Forbidden gap
- Sr0.95La0.05TiO3: 3.02 eV
- SrBi2O6: 1.93 eV
- Sr1.3Pb0.7GeSe4: 1.65 eV
- Sr2YTaO6: 4.7 eV
- Sr2GaSbO6: 3.83 eV
- SrFe2P2: 0 eV